## Ce0.65Zr0.35O2 (P42/nmc)
Experimental results
unit cell: a = 3.757 Å, c = 5.331 Å

## Na2NiH6C4N4O3 (P-1, 30 K)
Experimental results
unit cell: 12.29 Å³ per atom

## Ca21Mn4Sb18 (C2/m, 120 K)
Experimental results
unit cell: 28.58 Å³ per atom

## TiPd (Pmma, powder)
Experimental results
unit cell: a = 4.56 Å

## ZnFe4CuO8 (Fd-3m)
Experimental results
unit cell: a = 8.4 Å

## BiTe (P-3m1)
Experimental results
unit cell: a = 4.422 Å, c = 24.05 Å, 33.94 Å³ per atom

## Co0.01Fe0.99Si (P213)
Experimental results
unit cell: a = 4.484 Å

## EuScCuSe3 (Cmcm, orthorhombic KZrCuS3 type, Cmcm setting)
Experimental results
unit cell: a = 3.988 Å, b = 13.278 Å, c = 10.173 Å

## CsGd(MoO4)2 (Pccm)
Experimental results
unit cell: a = 5.07 Å, c = 8.05 Å

## KCuHfSe3 (P21/m, 173 K)
Experimental results
unit cell: a = 8.586 Å, b = 3.876 Å, c = 9.434 Å

## NiSnRh2 (Fm-3m)
Experimental results
unit cell: a = 6.136 Å, 14.44 Å³ per atom

## Gd3Si2Ni (Pnma)
Experimental results
unit cell: a = 11.398 Å, b = 4.155 Å, c = 11.31 Å, 22.32 Å³ per atom

## PtTe (R-3m, 200 K)
Experimental results
unit cell: a = 3.953 Å, c = 19.794 Å

## Li3Ga2 (R-3m)
Experimental results
unit cell: a = 4.367 Å, c = 13.896 Å, 15.30 Å³ per atom

## MgO2 (Pa-3, nanostructure)
Experimental results
unit cell: a = 4.839 Å

## Y1.161Os4B4 (P42/ncm, tetragonal incommensurate composite, NdCo4B4-derived, 300 K)
Experimental results
unit cell: a = 7.449 Å, c = 4.097 Å

## ZnCrFeO4 (Fd-3m, 295 K)
Experimental results
unit cell: a = 8.386 Å

## Sm2Te4O11 (C2/c, 298 K)
Experimental results
unit cell: 14.91 Å³ per atom

## ZnCl2 (I-42d, powder)
Experimental results
unit cell: a = 5.398 Å, c = 10.33 Å

## La0.99Sr0.01GaO3 (Pnma)
Experimental results
unit cell: c = 5.525 Å

## Ca3MgSi2O8 (P21/c)
Experimental results
unit cell: 11.68 Å³ per atom

## K6Sn2Se7 (P21/c)
Experimental results
unit cell: 33.69 Å³ per atom

## H6PdC6N2Cl2O (P21/c, 200 K)
Experimental results
unit cell: 12.25 Å³ per atom

## CaH2 (Pnma, powder)
Experimental results
unit cell: a = 5.945 Å, b = 3.592 Å, c = 6.805 Å

## ZrIrSn (P-62c)
Experimental results
unit cell: a = 7.321 Å, c = 7.322 Å

## RbHO (Cmc21, powder, 15 K)
Experimental results
unit cell: a = 4.111 Å, b = 10.991 Å, c = 4.197 Å

## Nb8Cu2O21 (C2/m, 223 K)
Experimental results
unit cell: 10.94 Å³ per atom

## VAsO5 (P21/c, 298 K)
Experimental results
unit cell: a = 6.334 Å, b = 8.283 Å

## Ta0.5V0.5 (Im-3m)
Experimental results
unit cell: a = 3.175 Å

## Li2La2Ti3O10 (I4/mmm, powder)
Experimental results
unit cell: a = 3.83 Å, c = 26.56 Å

## Pr4NiMg (F-43m)
Experimental results
unit cell: a = 14.037 Å

## SrMn2As2 (P-3m1)
Experimental results
unit cell: a = 4.306 Å, c = 7.315 Å